Ba3Sn0.87Bi2.13Se8
Gap: 0.79 eV

Pb₇Bi₄Se₁₃
Gap: 0.29 eV

PbBi0.4Sb1.6Te4
Gap: 0.16 eV

CaBi₂
Gap: 0 eV

LiMgBi
Gap: 0.4 eV

lithium bismuthate (LiBiO₃)
Gap: 1.63 eV

Bi2Mo0.94W0.06O6
Gap: 2.56 eV

Bi₂Pt
Gap: 0 eV

Bi₂Rb
Gap: 0 eV

bismuth disulfide
Gap: 1.1 eV